Reported measurements

## MnIn2O4 (Fd-3m, powder, 295 K): In-on-Mn antisite population: fraction of the tetrahedral 8a (Mn) sites occupied by In (degree of inversion, about 0.08) in as-made, slightly In-deficient MnIn2O4 powder of refined composition Mn1.12In1.88O4; a site occupancy, not an energy
Experimental results
value: 0.076 fraction of tetrahedral sites